Q: What unit cell has been measured for Nb3CoS6 (P6322, 293 K)?
A: a = 5.786 Å, c = 11.902 Å.

Q: What unit cell has been measured for SnICl (Pnma)?
A: a = 8.42 Å, b = 4.43 Å, c = 10.04 Å.

Q: What unit cell has been measured for AgCrS2 (R3m, ceramic, trigonal layered R3m, 300 K)?
A: a = 3.499 Å, c = 20.549 Å.

Q: What unit cell has been measured for Al (Fm-3m, powder, fcc)?
A: a = 4.049 Å.